AlNb₂ has a band gap of 0 eV. It is a metal.

Take the band gap of Ca₂Nb₂O₇ to be about 4.3 eV.

NbCl₅ is a semiconductor with a band gap of 2.7 eV.

The band gap in NbS₂Cl₂ amounts to 1.89 eV.

Nb₂Ru₃ is a metallic conductor, and has no band gap.

The band gap of Lu₃NbO₇ is 3.8 eV.